It takes around 1.08 eV to lift an electron across the band gap of Ba₂YGaTe₅. Pr₂TeO₂'s band gap is 2.6 eV. Another example is Cu₂Te, with a band gap of about 1.04 eV. Cs₂Te is a wide-gap material with a band gap of 3.3 eV.